The valence and conduction bands of K3Ta3B2O12 are separated by 4.0 eV.

Cobalt(II) tantalate (CoTa2O6) ($E_g$ = 3.22 eV) is a wide-gap material.

The band gap of tantalum tetratelluride (TaTe4) is 0 eV, as it is metallic.

LaTa3O9 is known to have a band gap of 3.87 eV.